CuIn5Se8 has a 1.32 eV band gap.

Take the band gap of In4Se3 to be 0.65 eV.

Another example is Cu1.97Zn0.98Ge0.09Si0.93Se4, with a band gap of around 2.04 eV.

Consider SnS0.3Se0.7, which has a band gap of around 0.91 eV.

LaMo6Se8 has a band gap of 0 eV. It is a metal.

RbHgSbSe3's band gap is 1.75 eV.

BaBiSe3 has a 0.9 eV band gap.

Going from Al0.28In1.72Se3 to SrSe, the band gap rises from 2.0 eV to 3.81 eV.

Take the band gap of HgIn2Se4 to be 1.45 eV.